Table 7. Band gap of some solids
Material	$E_g$ (eV)
Cu2ZnSn0.5Ge0.5S4	1.94
SrZnSnSe4	2.14
ZnSnO3	3.5
Rb2Sn2S8	2.16
Sn3Sb2	0
Cu4SnS4	0.92